C8H6Cl2N2
Band gap: 3.8 eV

PrPt2B2C
Band gap: 0 eV

C2RhU2
Band gap: 0 eV

Na2HC3N3O3
Band gap: 5.06 eV

C (diamond)
Band gap: 5.47 eV

BC2N
Band gap: 2.0 eV

ScC
Band gap: 0 eV

Li2CO3
Band gap: 7.5 eV

KPb2C2O6F
Band gap: 3.9 eV

C4H19Cs19Hg7N4Se19
Band gap: 2.1 eV